For LaS3Y, E_g = 2.0 eV. The conduction band of LaYbS3 lies 1.6 eV above its valence band. Cu2Sn3S7 possesses a band gap of 0.93 eV. Rh17S15 is a metal (E_g = 0 eV).